Band gap
- Ca2V2O7: 2.67 eV
- Lu0.5Er0.5VO4: 3.68 eV
- V2AlC: 0 eV
- VRu: 0 eV
- Ti0.993V0.007O2: 3.18 eV
- VH0.5: 0 eV